Measured properties

PbO2 (P42/mnm): Largest fraction x of Pb replaced by V that keeps the rutile structure, in the hydroxyl-bearing solid solution Pb1-xVxO2-x(OH)x made from humid beta-PbO2 and V2O5 at 200 to 250 degC (PbV6O16 forms at higher V contents) by measurement -> value 0.3 V atoms per cation site